Measured properties

Experiments find that Ba2YHO3 (P4/nmm, powder, anion-ordered Ruddlesden-Popper-type layered perovskite, tetragonal) has a unit cell of a = 4.38 Å, c = 13.823 Å. Experiment gives Co1.2MnGa1.8 (Fm-3m) a unit cell of a = 5.835 Å. Experiment gives CeFe4P12 (Im-3, filled skutterudite, cubic, 297 K) a unit cell of a = 7.792 Å. Experiment gives SrRuO3 (Pnma, orthorhombic perovskite (GdFeO3 type), Pbnm setting, 300 K) a unit cell of a = 5.567 Å, b = 5.53 Å, c = 7.845 Å. Experiments find that CoAgPO4 (P-1) has a unit cell of 11.54 Å³ per atom. Experiments find that C7H2Br5 (P-1, 273 K) has a unit cell of 17.65 Å³ per atom. Experiments find that SrSi (Cmcm) has a unit cell of a = 4.826 Å, b = 11.337 Å, c = 4.052 Å. Experiment gives YbAg2 (Imma) a unit cell of a = 4.671 Å, b = 7.204 Å, c = 8.178 Å, 22.93 Å³ per atom. Experiment gives Ba0.2Sr0.8MoO4 (I41/a) a unit cell of a = 5.43 Å. Experiments find that MnSb2O6 (P321, trigonal chiral P321, 2 K) has a unit cell of a = 8.791 Å, c = 4.718 Å. Experiment gives CoH20C6N2O12 (P-1, 298 K) a unit cell of 8.52 Å³ per atom. Experiments find that SbICl2F6 (Cmce) has a unit cell of a = 10.751 Å, b = 12.087 Å, c = 12.982 Å, 21.09 Å³ per atom. Experiment gives Mn4Al11 (P-1, 295 K) a unit cell of a = 5.088 Å, b = 8.844 Å, c = 5.056 Å. Experiments find that Y0.45Sc0.5Ni2 (Fd-3m, C15 cubic Laves (MgCu2 type)) has a unit cell of a = 7.03 Å. Experiments find that SnS0.87Se0.13 (Pnma) has a unit cell of a = 11.216 Å, b = 4.002 Å, c = 4.331 Å. Experiment gives TiCoSn (F-43m) a unit cell of a = 5.997 Å, 17.97 Å³ per atom. Experiments find that NaFeO2 (Pna21) has a unit cell of a = 5.672 Å, b = 7.136 Å, c = 5.377 Å, 13.60 Å³ per atom. Experiment gives ZrP2 (Pnma) a unit cell of a = 6.505 Å, b = 3.517 Å, c = 8.757 Å, 16.69 Å³ per atom. Experiments find that CsH3C3SN2O3 (P21/c, 298 K) has a unit cell of 13.60 Å³ per atom. Experiment gives SrCuSb (P63/mmc, powder) a unit cell of a = 4.527 Å, c = 8.752 Å. Experiments find that BaCu9Sn4 (I4/mcm) has a unit cell of a = 8.717 Å, c = 12.545 Å. Experiment gives La4Co4Pb (Pbam, orthorhombic La4Co4X type, 295.3 K) a unit cell of a = 21.991 Å, b = 8.284 Å, c = 4.749 Å. Experiment gives Mg2Ge (Fm-3m, 300 K) a unit cell of a = 6.378 Å. Experiments find that U0.98Pu0.02O2 (Fm-3m, doped, fluorite) has a unit cell of a = 5.469 Å. Experiment gives Ta5Sb4 (I4/m, 293 K) a unit cell of a = 10.236 Å, c = 3.542 Å, 20.62 Å³ per atom. Experiment gives Ca3SnO (Pm-3m, cubic antiperovskite) a unit cell of a = 4.83 Å. Experiment gives LaZnGe (P63/mmc, polycrystal) a unit cell of a = 4.333 Å, c = 17.017 Å. Experiment gives Sr3Ir2O7 (Ccce, bilayer Ruddlesden-Popper n=2, orthorhombic Bbca, 300 K) a unit cell of c = 20.917 Å. Experiments find that C24H15AsF6O8S8 (P-1, 270 K) has a unit cell of a = 7.225 Å, b = 10.486 Å, c = 10.834 Å. Experiments find that BaH4C4O6 (P21/c, 298 K) has a unit cell of 10.17 Å³ per atom. Experiment gives Ba5P3ClO12 (P63/m) a unit cell of a = 10.284 Å, c = 7.651 Å, 16.68 Å³ per atom. Experiment gives CuBr (F-43m) a unit cell of a = 5.82 Å, 24.64 Å³ per atom.